IrNb has no bandgap: it is a metal.

IrW3 is a metal ($E_g$ = 0 eV).

IrLaSi2 is metallic, so its bandgap is 0 eV.

The bandgap of GeIrLa is 0 eV, as it is metallic.

Ir3Th has no bandgap: it is a metal.

Take the bandgap of calcium iridate (CaIrO3) to be around 0.34 eV.